Laboratory data

As measured, Ba2As2Se5 (P21, powder) is found to have a melting point of 995 K.
Mn2TiO4 (Fd-3m) was studied experimentally, and its melting point equals 1720 K.
Ni3(PO4)2 (P21/c) was studied experimentally, and its melting point equals 1620 K.
As measured, GaSb (F-43m) is found to have a melting point of 985 K.
Cs2Li3I5 (C2/m, powder) was studied experimentally, and its melting point equals 493 K.
C22H18N2S6 (Pccn) was studied experimentally, and its melting point equals 525 K.
InSb (F-43m) was studied experimentally, and its melting point equals 797 K.
CrPtSi (Pnma, polycrystal) was studied experimentally, and its melting point equals 1510 K.
CaSi (Cmcm) was studied experimentally, and its melting point equals 1600 K.
As measured, Br3P (Pnma) is found to have a melting point of 232 K.
C8H6BrN3O2 (P-1) was studied experimentally, and its melting point equals 507 K.
Sm2Hf2O7 (Fm-3m) was studied experimentally, and its melting point equals 2840 K.
C19H40 (Fmmm) was studied experimentally, and its melting point equals 305 K.
As measured, Co (Fm-3m) is found to have a melting point of 1770 K.
As measured, PuAs (Fm-3m) is found to have a melting point of 2690 K.
As measured, GdZn2 (Imma, polycrystal) is found to have a melting point of 1280 K.
As measured, Mg(GaO2)2 (Fd-3m) is found to have a melting point of 2200 K.
Ru7B3 (P63mc) was studied experimentally, and its melting point equals 1870 K.
As measured, CaMg(SiO3)2 (C2/c) is found to have a melting point of 1660 K.
Ho2O3 (P63/mmc) was studied experimentally, and its melting point equals 2680 K.
PbBr2 (Pnma) was studied experimentally, and its melting point equals 644 K.
As measured, Y2O3 (P63/mmc) is found to have a melting point of 2700 K.